Reported measurements

As measured, LiNbRu0.000044O3 (R3c, optical absorption, 295 K) is found to have a smallest direct gap of 3.89 eV. As measured, Mg3SbN (Pm-3m, film, optical absorption onset (1e3 cm-1 cutoff), 295 K) is found to have a smallest direct gap of 1.3 eV. PrN (Fm-3m, optical absorption edge) was studied experimentally, and its smallest direct gap equals 1.03 eV. CrGa(CuO2)2 (R-3m, 3-layer polytype, transmittance, 10 K) was studied experimentally, and its smallest direct gap equals 3.2 eV. As measured, BaHfN2 (P4/nmm, diffuse reflectance, 298 K) is found to have a smallest direct gap of 2.18 eV. As measured, PbIn6Te10 (P3221, optical absorption) is found to have a smallest direct gap of 1.08 eV. As measured, CuSbS2 (Pnma, film, chalcostibite, orthorhombic, FTIR transmission and reflection, 300 K) is found to have a smallest direct gap of 1.61 eV. SmN (Fm-3m, film, reflection and transmission, 295 K) was studied experimentally, and its smallest direct gap equals 1.27 eV. As measured, AlCr(CuO2)2 (R-3m, transmittance) is found to have a smallest direct gap of 3.17 eV. Ga1.96Fe0.04O3 (C2/m, film, optical transmission) was studied experimentally, and its smallest direct gap equals 4.71 eV. As measured, Ga2O3 (C2/m, film, optical transmission) is found to have a smallest direct gap of 4.93 eV. AlAs (F-43m, zincblende, earlier measurement quoted from literature, 300 K) was studied experimentally, and its smallest direct gap equals 3.02 eV.